Measured properties

[lab-measured] Te2Ir (Pa-3, powder): Highest Ir content x reached in pyrite-type IrxTe2 made at 5 GPa and 1673 K: about 7% of the Ir sites stay vacant, and any further Ir segregates as metal: value = 0.93 Ir atoms per Te2